InAs0.81P0.19 has a 0.56 eV bandgap. The valence and conduction bands of Ba2In2O5 are separated by 2.94 eV. Eu3In2P4 possesses a bandgap of about 0.5 eV. The accepted value for the bandgap of Al0.66In1.34Se3 is approximately 2.2 eV.